Consider Fe₂B₂O₅, which has a forbidden gap of about 3.6 eV.

Ga0.995B0.005Se (E_g = 1.96 eV) is a semiconductor.

The forbidden gap of LaNiBN is 0 eV, as it is metallic.

YCrB₄ is known to have a forbidden gap of 0.2 eV.

What is the forbidden gap of YB₂C₂? It has none, as it is a metal.

BP's forbidden gap is approximately 2.0 eV.